Reported measurements

TlInSe2 (I4/mcm) by measurement -> elastic constant C12 12.59 GPa
LiYF4 (I41/a) by measurement -> elastic constant C12 60.9 GPa
VSi2 (P6222) by measurement -> elastic constant C12 50.6 GPa
Cu0.9Au0.1 (Fm-3m) by measurement -> elastic constant C12 131 GPa
RbBr (Fm-3m, 300 K) by measurement -> elastic constant C12 5.15 GPa
Ne (Fm-3m, 24.3 K) by measurement -> elastic constant C12 0.74 GPa
ZnSe (F-43m, 295 K) by measurement -> elastic constant C12 50.6 GPa
ZnS (P63mc) by measurement -> elastic constant C12 60 GPa
Al2SiO5 (Pnnm) by measurement -> elastic constant C12 81.4 GPa
ZnCu (Pm-3m, 0 K) by measurement -> elastic constant C12 109.6 GPa
Al0.995Fe0.005HO2 (Pnma) by measurement -> elastic constant C12 100.5 GPa
GeO2 (P42/mnm) by measurement -> elastic constant C12 188.2 GPa
Re (P63/mmc, 300 K) by measurement -> elastic constant C12 270 GPa
FeNi (Fm-3m) by measurement -> elastic constant C12 145.9 GPa
La2CuO4 (Cmce, orthorhombic) by measurement -> elastic constant C12 92.8 GPa
InN (P63mc, film) by measurement -> elastic constant C12 109 GPa
YbPO4 (I41/amd) by measurement -> elastic constant C12 22 GPa
AlPO4 (P3121) by measurement -> elastic constant C12 7.2 GPa
MoPbO4 (I41/a) by measurement -> elastic constant C12 68.3 GPa
KCl (Fm-3m, 300 K) by measurement -> elastic constant C12 6.6 GPa
AgAu (Fm-3m) by measurement -> elastic constant C12 113 GPa
BaO (Fm-3m) by measurement -> elastic constant C12 50 GPa